Measured properties

| composition | unit cell, measured |
|---|---|
| K2PtCl6 (Fm-3m, 295 K) | a = 9.75 Å, 25.8 Å³ per atom |
| Mn2AlB2 (Cmmm, 296 K) | a = 2.92 Å, b = 11.07 Å, c = 2.9 Å |
| NbMnGa (P63/mmc) | c = 8.14 Å |
| LaAlGe (I41md) | a = 4.34 Å, c = 14.83 Å, 23.2 Å³ per atom |
| CaAsH5O6 (Cc) | 10.1 Å³ per atom |
| EuHoCuTe3 (Cmcm, orthorhombic KZrCuS3 type, Cmcm setting, 293 K) | a = 4.31 Å, b = 14.31 Å, c = 11.23 Å |
| SmCo3B2 (P6/mmm) | a = 5.08 Å, c = 3.03 Å, 11.3 Å³ per atom |
| K4NiN6O12 (R-3) | a = 7.63 Å, c = 22.42 Å, 16.4 Å³ per atom |
| GaFe0.4Cr0.6Co2 (Fm-3m, 295 K) | a = 5.76 Å |
| BaCaAlF7 (P2/c, 293 K) | 13.6 Å³ per atom |
| C2H5F6N2Sb (P21/c, 143 K) | a = 7.73 Å, b = 9.35 Å, c = 10.18 Å |
| NdB4Ir4 (P42/n) | a = 7.62 Å, c = 3.97 Å, 12.8 Å³ per atom |
| C27H22N2O (P-1, 110 K) | a = 7.5 Å, b = 10.51 Å, c = 12.78 Å |
| CaSe (Fm-3m) | a = 5.92 Å |
| C13H13S (P-1, 120 K) | 9.4 Å³ per atom |
| CrB2 (P6/mmm) | a = 2.97 Å, c = 3.08 Å |